The accepted value for the band gap of FePS is around 0.25 eV. For Ga₄Fe₃, the band gap is zero.